Laboratory data

## K3Zr4Ag2F23 (P21/c)
Measured results
unit cell: 13.9 Å³ per atom

## Th0.61Sc0.39 (Fm-3m)
Measured results
unit cell: a = 4.93 Å

## Sm11Ni4In9 (Cmmm, polycrystal)
Measured results
unit cell: b = 21.9 Å

## YbIn (Pm-3m)
Measured results
unit cell: a = 3.83 Å, 28.0 Å³ per atom

## NaMgH2C3O7 (P21/c, 290 K)
Measured results
unit cell: 11.3 Å³ per atom

## NaNbO3 (Pnma)
Measured results
unit cell: a = 7.86 Å, b = 7.86 Å, c = 23.55 Å, 12.1 Å³ per atom

## Bi1.915Pb0.106Te2.979 (R-3m)
Measured results
unit cell: a = 4.4 Å, c = 30.51 Å

## Bi3.95Pb0.05Te2.96Se0.02S0.02 (R-3m)
Measured results
unit cell: a = 4.43 Å, c = 41.83 Å

## YbMnO3 (P63cm, powder, hexagonal, 300 K)
Measured results
unit cell: a = 6.06 Å, c = 11.35 Å

## K2Li4UO6 (P-3m1)
Measured results
unit cell: a = 6.19 Å, c = 5.34 Å, 13.6 Å³ per atom

## GdNiO3 (Pnma, powder, 303 K)
Measured results
unit cell: a = 5.49 Å, b = 7.51 Å, c = 5.26 Å

## CrC6O6 (Pnma)
Measured results
unit cell: a = 11.77 Å, b = 11.09 Å, c = 6.33 Å, 15.9 Å³ per atom